Laboratory data

- HgSb4S8 (C2/c): unit cell (experimental) 24.06 Å³ per atom
- DyCuMo2O8 (Pbca): unit cell (experimental) a = 9.721 Å, b = 14.563 Å, c = 10.195 Å, 15.03 Å³ per atom
- Nb(SeI)2 (P-1): unit cell (experimental) a = 7.06 Å, b = 7.2 Å, c = 7.75 Å
- SrTl (Pm-3m): unit cell (experimental) a = 4.038 Å, 32.92 Å³ per atom
- Co3Sb4O6F6 (I-43m, 293 K): unit cell (experimental) a = 8.176 Å, 14.38 Å³ per atom
- La2PdGe6 (C2/m): unit cell (experimental) a = 8.216 Å, b = 8.416 Å, c = 11.294 Å
- ErMnO3 (P63cm, 293 K): unit cell (experimental) a = 6.112 Å, c = 11.42 Å, 12.32 Å³ per atom
- Sr3CuIrO6 (C2/c): unit cell (experimental) a = 9.298 Å, b = 9.714 Å, c = 6.71 Å
- Cr0.46Al0.54N (Fm-3m, film): unit cell (experimental) a = 4.111 Å
- Nb(FeGe)6 (P6/mmm, powder, 300 K): unit cell (experimental) a = 5.013 Å, c = 8.019 Å
- CH7N7O4 (Pc, 293 K): unit cell (experimental) a = 3.599 Å
- K3B6BrO10 (R3m, 293 K): unit cell (experimental) a = 10.115 Å, c = 8.859 Å, 13.08 Å³ per atom
- CuSe2 (Pnnm): unit cell (experimental) a = 5.025 Å, b = 6.194 Å, c = 3.745 Å, 19.43 Å³ per atom
- MnGa2O4 (Fd-3m): unit cell (experimental) a = 8.458 Å
- BaTiO3 (Amm2): unit cell (experimental) a = 3.99 Å, b = 5.669 Å, c = 5.682 Å, 12.85 Å³ per atom
- LuCoC2 (Amm2, orthorhombic CeNiC2-type, Amm2 setting, 298 K): unit cell (experimental) a = 3.423 Å, b = 4.489 Å, c = 5.992 Å
- Na5NiSO2 (P4/mmm): unit cell (experimental) a = 4.582 Å, c = 8.141 Å, 18.99 Å³ per atom
- HfGaNi2 (Fm-3m): unit cell (experimental) a = 6.045 Å, 13.81 Å³ per atom
- BaAuP (P63/mmc): unit cell (experimental) a = 4.407 Å, c = 8.998 Å
- H4C5SNClO3 (P21/c, 293 K): unit cell (experimental) 11.09 Å³ per atom
- ErMnO3 (Pnma, powder, 300 K): unit cell (experimental) a = 5.799 Å
- Cu2O (Pn-3m, powder, cuprite, simple cubic, 293 K): unit cell (experimental) a = 4.268 Å
- Mn1.74Fe0.26AlB2 (Cmmm): unit cell (experimental) a = 2.926 Å, b = 11.059 Å, c = 2.901 Å
- La3Te4 (I-43d): unit cell (experimental) a = 9.628 Å, 31.88 Å³ per atom
- GeCo2O4 (Fd-3m, powder, cubic normal spinel): unit cell (experimental) a = 8.319 Å
- NaMgAs (P4/nmm): unit cell (experimental) c = 7.138 Å
- Pb2CoTeO6 (R-3, powder, rhombohedral ordered double perovskite, hexagonal setting, 295 K): unit cell (experimental) a = 5.678 Å
- Cu3PSe4 (Pmn21): unit cell (experimental) a = 7.697 Å, b = 6.661 Å, c = 6.381 Å, 20.45 Å³ per atom
- LiNi0.35Al0.15Co0.5O2 (R-3m): unit cell (experimental) a = 2.834 Å, c = 14.139 Å
- AuMnSb (F-43m): unit cell (experimental) a = 6.379 Å
- C13H4FN2S2 (P-1, 298 K): unit cell (experimental) 12.41 Å³ per atom
- Ag2MnAlF7 (Imma, powder): unit cell (experimental) a = 7.36 Å, b = 10.32 Å, c = 7.601 Å